Experimental results

formula & method & value [eV] \\
\hline
Si (Fd-3m): Sum of the formation and migration enthalpies of one Si self-interstitial, measured as the activation enthalpy of interstitial-mediated self-diffusion at high temperature & experiment & 4.95 \\
WS2 (R3m, nanostructure, 1 layer): B exciton energy (not the lowest exciton) of monolayer WS2 with 0.4 at% V on W sites, up from 2.42 eV in the undoped monolayer & experiment & 2.44 \\
GaN (P63mc, 2 K): Energy of the lowest spin-3/2 excited state (4T1) of dilute Fe3+ on the Ga site in GaN above its spin-5/2 ground state (6A1), from the zero-phonon luminescence line & experiment & 1.299 \\
ZnTe (F-43m, film, 19 K): Energy of the light-hole 1s free exciton, the lowest band-edge transition (bound by about 12.5 meV), in ZnTe under about +0.071% tensile biaxial strain in the (001) plane (strain estimated from the thermal expansion mismatch); an absolute energy, not a shift & experiment & 2.375 \\
AlN (P63mc): Approximate height of the (0/-) acceptor level of dilute carbon on the nitrogen site above the AlN valence-band maximum, as the photon threshold for lifting a valence electron onto neutral C_N & experiment & 2 \\
SiC (P63mc, 4-layer polytype): depth below the conduction-band edge of the donor level of dilute N on the cubic site of 4H-SiC & experiment & 0.1 \\
AlGaAs2 (F-43m): Activation energy for thermal emission of an electron from the ground state of the Te DX centre in Te-doped AlxGa1-xAs (a barrier, positive; tabulated for the alloy with no Al fraction stated) & experiment & 0.28 \\
YVO4 (I41/amd): Optical absorption edge of YVO4 after the transition to the scheelite type (I41/a) near 7.5 GPa, down from 3.87 eV in the zircon type (I41/amd) & experiment & 2.77 \\